YbAlB4
Band gap: 0 eV

Cr3B4
Band gap: 0 eV

Nb5SiB2
Band gap: 0 eV

B2OsY
Band gap: 0 eV

boron subphosphide
Band gap: 3.3 eV

tungsten diboride (WB2)
Band gap: 0 eV

thulium nickel borocarbide
Band gap: 0 eV

Re2B
Band gap: 0 eV

boron monosulfide (BS)
Band gap: 3.1 eV

Mn3B4
Band gap: 0 eV